Table 8. Band gap of some solids
Material	$E_g$ (eV)
Cs₃ZnI₅	4.33
CsGaS₃	2.78
Cs₄GeP₄S₁₂	3.1
Cs2NaLa0.995Ce0.005Br6	5.95
CsHgBr₃	3.0
Cs₂Au₂I₆	1.31
Cs₂NaBiCl₆	3.42
CsCdTbSe₃	2.67
CsGaSe₃	2.17
Cs₄CuSb₂Cl₁₂	1.0